For Y2Co17, the energy gap is zero. The energy gap of LaCoGe3 is 0 eV, as it is metallic. GdCo9Si4 has no energy gap: it is a metal. Take the energy gap of CoTeO4 to be 2.42 eV. Another example is CoP3, with an energy gap of 0.43 eV. UCoAl is a metallic conductor, and has no energy gap. PuCoGa5 is a metallic conductor, and has no energy gap. The energy gap of Zr2Co is 0 eV, as it is metallic. BaCo2As2 has no energy gap: it is a metal. Ti3Co is a metal (Eg = 0 eV).